Some typical values of the gap are 0 eV for palladium hydride, 1.6 eV for palladium monosulfide (PdS), 0 eV for Pd3Ag2S, 0 eV for CaPd2As2, 0 eV for Li2Pd3B and 0 eV for LaPd2Ge2.